Experimental results

| composition | value [As fraction x of the P sites], measured |
|---|---|
| Fe2P (P-62m): Largest As fraction x up to which Fe2P1-xAsx stays a continuous solid solution with the hexagonal Fe2P structure; as x rises, a and the cell volume increase and c contracts, with As preferring the 2c site | 0.65 |